NbC0.5 has no gap: it is a metal. What is the gap of niobium carbide (NbC)? It has none, as it is a metal. Al5C3N (Eg = 2.2 eV) is a semiconductor. The conduction band of MnC2(SN)2 lies 4.2 eV above its valence band. What is the gap of Y2FeC4? It has none, as it is a metal. C18H10Cl2O2S2 has a gap of 2.08 eV.